It takes approximately 1.7 eV to lift an electron across the band gap of YVO3.

Ge10Ir4Y5 has no band gap: it is a metal.

For YMg2Cu9, the band gap is zero.

What is the band gap of Ge2Y? It has none, as it is a metal.

It takes 7.5 eV to lift an electron across the band gap of YAl3(BO3)4.

YSi is a metal, with no band gap.